CsTaWO6
Band-gap energy: 3.5 eV

NaFe(WO4)2
Band-gap energy: 2.3 eV

NaBi(WO4)2
Band-gap energy: 3.47 eV

WP2
Band-gap energy: 0 eV

WB
Band-gap energy: 0 eV

WO3
Band-gap energy: 2.7 eV

Ca3WO6
Band-gap energy: 3.6 eV

Ba0.75Sr1.25ZnWO6
Band-gap energy: 3.58 eV

Xe
Band-gap energy: 9.3 eV

CFe2Si2Y2
Band-gap energy: 0 eV